GdCuAs2 (P4/nmm, powder) | measured | unit cell a = 3.917 Å
Be12W (I4/mmm) | measured | unit cell c = 4.216 Å
Ba1.6Sr0.4SnO4 (I4/mmm, 295 K) | measured | unit cell a = 4.124 Å, c = 13.178 Å
Nb0.898Hf0.102As (I41md) | measured | unit cell a = 3.463 Å, c = 11.741 Å
Ba2YRuO6 (Fm-3m, powder, 295 K) | measured | unit cell a = 8.338 Å
Al2B3HO8 (Pnma, 293 K) | measured | unit cell a = 7.483 Å, b = 10.528 Å, c = 8.852 Å, 12.45 Å³ per atom
NaPrTiO4 (P4/nmm) | measured | unit cell a = 3.769 Å, c = 12.94 Å
ZrVAl (P63/mmc) | measured | unit cell c = 8.658 Å
Sr2InPd2 (C2/c) | measured | unit cell a = 10.487 Å, b = 6.035 Å, c = 8.306 Å
LiGa(CN)4 (P-43m, powder) | measured | unit cell a = 5.874 Å
K2RuNCl5O (Pnma, 100 K) | measured | unit cell a = 13.126 Å, b = 10.328 Å, c = 6.838 Å, 23.17 Å³ per atom
LuGeAu (P63mc, 295 K) | measured | unit cell a = 4.377 Å, c = 7.117 Å
RbC4O6N5H2 (Pc, 170 K) | measured | unit cell 12.11 Å³ per atom
Fe2MnSi (Fm-3m, L2_1 full Heusler, 300 K) | measured | unit cell a = 5.664 Å
C2H18CdN2O12S2 (P-1, 293 K) | measured | unit cell a = 6.911 Å, b = 7.306 Å, c = 7.363 Å
C8H8ClCuN2 (P-1, 295 K) | measured | unit cell 11.36 Å³ per atom